Reported measurements

Measurements on Al0.85Zn0.15 (Fm-3m, 295 K) yield a unit cell of a = 4.035 Å. By experiment, one obtains for Pb0.54Sn0.4Mg0.06Te (Fm-3m) a unit cell of a = 6.403 Å. Measurements on H2SeO4 (P212121) yield a unit cell of a = 4.623 Å, b = 8.181 Å, c = 8.542 Å, 11.54 Å³ per atom. By experiment, one obtains for YNiAl (P-62m, powder, hexagonal ZrNiAl type, 300 K) a unit cell of a = 7.045 Å, c = 3.845 Å. Measurements on Hg2Pt (P4/mmm) yield a unit cell of a = 4.687 Å, c = 2.913 Å, 21.33 Å³ per atom. Measurements on V2GeN (P63/mmc, powder) yield a unit cell of a = 2.987 Å, c = 12.257 Å. Measurements on Ca3Co1.95Mn0.05O6 (R-3c) yield a unit cell of a = 9.08 Å, c = 10.389 Å. By experiment, one obtains for MnNiSb (F-43m) a unit cell of a = 5.92 Å, 17.29 Å³ per atom. Measurements on UBCO5 (Pnma, 100 K) yield a unit cell of a = 6.844 Å, b = 8.431 Å, c = 10.347 Å, 18.66 Å³ per atom. Measurements on Ba1.98Eu0.02SiO3.904N0.064 (Pnma) yield a unit cell of a = 7.497 Å. Measurements on AsH6NO4 (P212121, 212 K) yield a unit cell of a = 7.654 Å, b = 7.689 Å, c = 7.719 Å, 9.46 Å³ per atom. By experiment, one obtains for Ti0.20Hf0.17Zr0.19Nb0.14V0.30 (Im-3m, BCC solid solution) a unit cell of a = 3.333 Å. Measurements on Ba2ZnBi2 (Ibam, 200 K) yield a unit cell of a = 7.28 Å, b = 14.325 Å, c = 7.089 Å, 36.96 Å³ per atom. Measurements on Co2FeSi (Fm-3m, powder, L2_1 Heusler) yield a unit cell of a = 5.64 Å. By experiment, one obtains for GeTe (R3m, rhombohedral) a unit cell of a = 4.156 Å, c = 10.663 Å. Measurements on VZnC2N3F5 (Imma, 296 K) yield a unit cell of a = 7.463 Å, b = 9.059 Å, c = 9.432 Å, 13.29 Å³ per atom. Measurements on RbUF6 (C2/m, 100 K) yield a unit cell of c = 5.727 Å. By experiment, one obtains for C3HO2Cl (P21/c, 100 K) a unit cell of 12.31 Å³ per atom. Measurements on Mg3Ru2 (P4132, 293 K) yield a unit cell of a = 6.935 Å, 16.68 Å³ per atom. By experiment, one obtains for Pb3SeO5 (Cmc21, 296 K) a unit cell of a = 10.521 Å, b = 10.715 Å, c = 5.745 Å, 17.99 Å³ per atom. Measurements on HgI2 (P42/nmc, 200 K) yield a unit cell of a = 8.786 Å, c = 12.334 Å, 39.67 Å³ per atom. Measurements on NaC3O5N2H7 (P212121, 100 K) yield a unit cell of a = 5.348 Å, b = 9.172 Å, c = 13.528 Å, 9.22 Å³ per atom. Measurements on CaAs (P-62m) yield a unit cell of a = 7.858 Å, c = 5.921 Å, 26.39 Å³ per atom. Measurements on Rb3Sb2Au3 (R-3m) yield a unit cell of a = 6.443 Å, c = 21.69 Å. By experiment, one obtains for Mn(BiSe2)2 (C2/m, 4.2 K) a unit cell of a = 13.357 Å, b = 4.073 Å, c = 15.301 Å. Measurements on HgPt2Se3 (P-3m1, powder) yield a unit cell of a = 7.348 Å, c = 5.295 Å. By experiment, one obtains for Dy(CrGe)6 (P6/mmm, polycrystal) a unit cell of a = 5.164 Å, c = 8.277 Å. Measurements on Y1.5Ce0.5Si3N4O3 (P-421m) yield a unit cell of a = 7.643 Å, c = 4.949 Å. By experiment, one obtains for CuH26C6Se2N2O14 (P21, 103 K) a unit cell of 8.79 Å³ per atom. Measurements on Hf0.02Ti0.98Fe2Sn (Fm-3m, 88.12% dense, 295 K) yield a unit cell of a = 6.066 Å. By experiment, one obtains for C14H18Br4GeN2 (C2/m, 173 K) a unit cell of 11.66 Å³ per atom. By experiment, one obtains for Cr3Co3Ni3V (Fm-3m) a unit cell of a = 3.584 Å.